Table 6. Band gap of some solids
Material	E_g (eV)
RbPbPSe4	2.07
Rb2LiVO4	3.8
RbTiPO5	3.35
RbI	6.1
Rb2Hg3Sn2S8	2.4
Rb2Ba(MoO4)2	4.4